| Crystal | E_g (eV) |
|---|---|
| ScBr3 | 3.5 |
| Cs2TeBr6 | 2.2 |
| CuAlBr2Cl2 | 4.39 |
| CsSnI2Br | 1.4 |